For KCeSe4, the band gap is around 1.59 eV.

CeIr3B2 is a metal, with no band gap.

For CeGa2, the band gap is zero.

CeAuAl3 has no band gap: it is a metal.